LaFS0.25Se0.75
Bandgap: 2.28 eV

lithium yttrium fluoride
Bandgap: 10.3 eV

barium copper sulfur fluoride
Bandgap: 3.2 eV

EuAgSeF
Bandgap: 2.11 eV

KCdCO3F
Bandgap: 5.11 eV

calcium difluoride
Bandgap: 12.0 eV